The band gap is 1.8 eV for MgBi₂O₆, 3.6 eV for bismuthyl fluoride (BiOF), 3.05 eV for CeClO, 3.94 eV for gallium iodate (Ga(IO₃)₃), 3.02 eV for Bi₄B₂O₉ and 3.6 eV for tricalcium tungstate.